| Crystal | Band gap (eV) |
|---|---|
| SiAs | 1.45 |
| CaGaSi | 0 |
| LaRu3Si2 | 0 |
| HfSi2 | 0 |
| LaCo9Si4 | 0 |
| Cu2.06Zn1.02Ge0.57Si0.41Se4 | 1.54 |
| Mo5SiB2 | 0 |
| HfIrSi | 0 |
| IrLaSi2 | 0 |
| Li2SrSiS4 | 3.94 |